For rubidium bromide (RbBr), E_g = 7.4 eV. Indium(I) bromide (InBr)'s bandgap is 2.13 eV. It takes 1.9 eV to lift an electron across the bandgap of CsSn0.66Ge0.34Br3. Antimony selenobromide (E_g = 1.84 eV) is a semiconductor. Take the bandgap of niobium pentabromide to be around 2.0 eV. Caesium cadmium bromide has a bandgap of 4.1 eV.